Measured properties

formula, source, unit cell
"Ca2NbCrO6 (P21/c, powder)", experimental, "a = 5.42 Å, b = 5.491 Å"
Ta0.9507W0.0493 (Im-3m), experimental, a = 3.3 Å